Table 5. Band gap of some solids
Material	E_g (eV)
TlSn2I5	2.14
Ba1.8H2.6I	3.1